| Material | $E_g$ (eV) |
|---|---|
| SrGa2Te4 | 0.93 |
| Sr3BiN | 0.89 |
| SrSnO3 | 4.16 |
| Sr2Nb2O7 | 3.9 |